Values from experiment

## Zr3Mn4Si6 (P42/mbc)
Measured results
unit cell: a = 17.133 Å, c = 5.106 Å, 14.41 Å³ per atom

## SmAsTe (Pnma, 153 K)
Measured results
unit cell: a = 7.618 Å, b = 4.082 Å, c = 9.991 Å

## TlS (I4/mcm)
Measured results
unit cell: a = 7.786 Å, c = 6.8 Å, 25.76 Å³ per atom

## Na3Ge2P3 (P21/c, monoclinic, own structure type, 293 K)
Measured results
unit cell: a = 7.289 Å, b = 14.773 Å, c = 7.053 Å

## BaFe2Se3 (Pnma, powder, 300 K)
Measured results
unit cell: a = 11.932 Å, b = 5.437 Å, c = 9.165 Å

## LaCrAsO (P4/nmm, 300 K)
Measured results
unit cell: a = 4.041 Å, c = 8.986 Å, 18.34 Å³ per atom

## NaVO2F2 (P21)
Measured results
unit cell: 12.96 Å³ per atom

## Zn13Co (C2/m)
Measured results
unit cell: 14.32 Å³ per atom